SrPd3O4
Band gap: 0.22 eV

SrIn2O4
Band gap: 3.6 eV

SrMg3SiN4
Band gap: 3.9 eV

SrAlSiH
Band gap: 0.63 eV